Values from experiment

composition & method & value [K] \\
\hline
BaTiO3 (P4mm, film): Ferroelectric ordering (Curie) temperature of a (001) superlattice of 6 unit cells of BaTiO3 and 6 of SrTiO3, coherently strained to SrTiO3; uncertainty 28 K & experiment & 647 \\
Nb3Sn (Pm-3n): Superconducting transition temperature of Nb3Sn with 30% of the Sn replaced by Pb (Nb3Sn0.7Pb0.3), against 18.0 K without Pb in the same series & experiment & 18.1 \\
Ir (Fm-3m): Melting temperature of fcc iridium under a pressure of 40 GPa (the temperature itself, not a shift; uncertainty 200 K, and about 7.5 GPa in pressure) & experiment & 4260 \\
Fe3Ge (P63/mmc): Spin-reorientation temperature (easy-plane ferromagnet below, easy c axis above) of hexagonal Fe3Ge with 20% of the Fe replaced by Mn (lowered from about 380 K without Mn) & experiment & 126 \\